For vanadium(III) oxide chloride (VOCl), $E_g$ = 2.0 eV. How wide is the bandgap in Rb2CuCl2Br2? It's 1.88 eV. It takes 3.27 eV to lift an electron across the bandgap of Rb7Sb3Cl16. CsPbBr1.5Cl1.5 is characterized by a bandgap of 2.72 eV. For sodium chloride, $E_g$ = 8.7 eV. Cs2SnCl4.86Br1.14's bandgap is around 4.03 eV. Consider RhTeCl, which has a bandgap of 0.7 eV. The bandgap in cesium europium chloride (CsEuCl3) amounts to about 2.91 eV. What is the bandgap of Sr3Fe2Cl2O5? It is approximately 2.2 eV. Another example is cesium antimony chloride (Cs3Sb2Cl9), with a bandgap of around 3.0 eV.